Zn2Mo3O8 possesses a forbidden gap of 1.9 eV.

For Pb2MoO5, E_g = 4.25 eV.

YMo6S8 is metallic, so its forbidden gap is 0 eV.

What is the forbidden gap of MgMo6S8? It has none, as it is a metal.

The forbidden gap of ZrMo2 is 0 eV, as it is metallic.

The forbidden gap of AgMo6S8 is 0 eV, as it is metallic.